RbVO3 exhibits a band gap of 3.1 eV. VTa3S6 has a band gap of 0 eV. It is a metal. The band gap of V2GeN is 0 eV, as it is metallic. For LiMgVO4, the band gap is 3.43 eV. Ti0.993V0.007O2 (Eg = 3.18 eV) is a wide-gap material. V2AsC has a band gap of 0 eV. It is a metal.